Experiment gives U3Ni3Sn4 (I-43d, 300 K) a resistivity of 394 μΩ cm. Experiments find that VAs2 (C2/m, 300 K) has a resistivity of 78 μΩ cm. Experiments find that Ce3Te4 (I-43d, polycrystal, 295 K) has a resistivity of 340 μΩ cm. Experiments find that Tb2Al3Si2 (C2/m, 298 K) has a resistivity of 22 μΩ cm. Experiment gives ReO3 (Pm-3m, 295 K) a resistivity of 9.2 μΩ cm. Experiments find that ZrB12 (Fm-3m, cubic dodecaboride (UB12 type), 300 K) has a resistivity of 17.95 μΩ cm. Experiments find that CePt3Si (P4mm, polycrystal, 295 K) has a resistivity of 88.3 μΩ cm. Experiments find that MoAs2 (C2/m, monoclinic, 300 K) has a resistivity of 190 μΩ cm. Experiment gives Mn4N (Pm-3m, film, 295 K) a resistivity of 125 μΩ cm. Experiments find that CoCrFeNiPd (Fm-3m, 300 K) has a resistivity of 134 μΩ cm. Experiments find that Co2MnGa (Fm-3m, L2_1 full Heusler, 290 K) has a resistivity of 130 μΩ cm. Experiments find that HfGe (Pnma, polycrystal, 293 K) has a resistivity of 160 μΩ cm. Experiment gives SrPd2As2 (I4/mmm, in the basal plane, 300 K) a resistivity of 20 μΩ cm. Experiment gives Ho (P63/mmc, polycrystal, 295 K) a resistivity of 81.4 μΩ cm. Experiment gives CeFe9Si4 (I4/mcm, polycrystal, 300 K) a resistivity of 137 μΩ cm. Experiment gives TmNi2B2C (I4/mmm, in the basal plane, 295 K) a resistivity of 49.8 μΩ cm. Experiment gives Tm (P63/mmc, along c, 295 K) a resistivity of 47.2 μΩ cm. Experiment gives EuNi2Sb2 (P4/nmm, in the basal plane, 300 K) a resistivity of 54 μΩ cm. Experiments find that LaI2 (I4/mmm, 298 K) has a resistivity of 60 μΩ cm. Experiment gives LiAl (Fd-3m, 295 K) a resistivity of 21 μΩ cm. Experiments find that NbGe2 (P6422, along c, 300 K) has a resistivity of 29 μΩ cm. Experiments find that Zn (P63/mmc, polycrystal, 293 K) has a resistivity of 5.9 μΩ cm. Experiment gives Nb (Im-3m, 300 K) a resistivity of 14 μΩ cm. Experiments find that AlBMo (Cmcm, polycrystal, 300 K) has a resistivity of 36 μΩ cm.